Bi2Te3
Band gap: 0.15 eV

KAl0.33Te1.67O6
Band gap: 2.05 eV

Bi1.5Sb0.5Te1.7Se1.3
Band gap: 0.24 eV

CsInTe2
Band gap: 2.16 eV

Tl2SnTe5
Band gap: 0.25 eV

NaTePO5
Band gap: 3.83 eV

TeY
Band gap: 0 eV

Sr2CdTeO6
Band gap: 3.8 eV

ZnCd4Te5
Band gap: 1.64 eV

YbTe
Band gap: 1.8 eV